The valence and conduction bands of SrO are separated by around 5.8 eV.

CaTiO3 and Pr2TeO6 have band gaps of 3.5 and 3.7 eV, respectively.

Eu2SiO4 is a semiconductor with a band gap of around 2.5 eV.

Take the band gap of Ca0.95Mn0.05MoO4 to be around 3.76 eV.

CrO3 is characterized by a band gap of around 2.0 eV.

Take the band gap of LaGdCuO4 to be approximately 1.8 eV.

The band gap in TeO3 amounts to about 3.25 eV.

RbZn2BO3Cl2 is an insulator. Its band gap is 6.26 eV.

Y3Sc2Al3O12 exhibits a band gap of 6.0 eV.